Some typical values of the bandgap are 3.94 eV for gallium iodate, 4.0 eV for SrSn0.8Al0.2O3, 2.75 eV for Bi2GaNbO7, 3.54 eV for Rb3Ti3P5O20, 4.5 eV for NaAl(MoO4)2 and 2.0 eV for PrO2.